PbGa₂GeS₆ is a semiconductor whose gap is approximately 2.37 eV.

Pb0.8Sn0.2S is a semiconductor. Its gap is about 1.22 eV.

Lead (Pb) is a metal, with no gap.

The gap of BaPtP is 0 eV, as it is metallic.